Measured properties

Q: What unit cell has been measured for Co0.95Ni0.05Sb3 (Im-3)?
A: a = 9.04 Å.

Q: What unit cell has been measured for LaGe (Pnma)?
A: b = 4.12 Å, c = 6.12 Å.